| Material | E_g (eV) |
|---|---|
| Tm(FeGe)₂ | 0 |
| thulium monotelluride (TmTe) | 0.3 |